Experimental results

## Ba2YCu3O7 (Pmmm, powder, 0 K)
Measured results
Young's modulus: 157.9 GPa

## Er2Yb2Lu2Si6O21 (C2/m, 295 K)
Measured results
Young's modulus: 191 GPa

## Pt3Rh (Fm-3m)
Measured results
Young's modulus: 201.3 GPa

## NbB2 (P6/mmm, powder)
Measured results
Young's modulus: 539 GPa

## Ti3Nb2C3N2 (Fm-3m)
Measured results
Young's modulus: 480 GPa

## Ti3AlC (Pm-3m, powder)
Measured results
Young's modulus: 208.9 GPa

## NbCr2 (Fd-3m)
Measured results
Young's modulus: 214.1 GPa

## AlNi (Pm-3m)
Measured results
Young's modulus: 184 GPa